| Material | Forbidden gap (eV) |
|---|---|
| zinc germanium dinitride (ZnGeN2) | 3.3 |
| C14H14N2O2 | 2.5 |
| C4H8N2O3 | 4.95 |
| dimolybdenum nitride (Mo2N) | 0 |